Take the band gap of CH4N2O to be around 6.18 eV.

Another example is C14H8S2, with a band gap of approximately 3.25 eV.

The valence and conduction bands of Mn3As2H26S8N10 are separated by 2.46 eV.

For LaH3, the band gap is 1.87 eV.

C22H14 (P-1) is characterized by a band gap of approximately 1.78 eV.

MnAs3H4S6N ($E_g$ = 2.08 eV) is a semiconductor.

The valence and conduction bands of SiH0.8O0.1Cl0.1 are separated by 2.53 eV.

The valence and conduction bands of C16H22Cl6F2N2Sn are separated by 4.24 eV.

The band gap of SiHO0.14 (2.47 eV) is narrower than that of MoH2Te2O8 (3.39 eV).